Table 2. Band-gap energy of some solids
Material	Eg (eV)
AgF2	2.2
Ag2Te	0.06